LaCuSb2 (P4/nmm, by resistivity, magnetisation and heat capacity, on a single crystal) | lab-measured | superconducting temperature 1 K